Ni3Bi2S2 has a gap of 0 eV. It is a metal.

The gap of BiNiO3 is 1.1 eV.

NpNiSi2 is metallic, so its gap is 0 eV.

It takes 21.58 eV to lift an electron across the gap of Ne.

Another example is Nd4(GeS4)3, with a gap of 2.62 eV.

The gap of NdNiO3 is 0.2 eV.